What is the band gap of LaGaS2O? It is 3.0 eV.

InS has a 1.9 eV band gap.